Table 5. Bandgap of some solids
Material	E_g (eV)
SbSI	1.84
CsNiI₃	1.47